The conduction band of RhSeCl lies 1.4 eV above its valence band.

Consider Pb0.97Ge0.03Se, which has an energy gap of 0.25 eV.

Rb3AuP2Se8 is a semiconductor. Its energy gap is around 2.22 eV.

MnGa2Se4 (E_g = 2.5 eV) is a semiconductor.

K2FeGe3Se8's energy gap is 1.95 eV.

Ga2Se3 (sphalerite) (E_g = 1.98 eV) is a semiconductor.